Some typical values of the band gap are 2.83 eV for Cs3Sb1.48Bi0.52Cl9 and 0 eV for LaAuSb₂.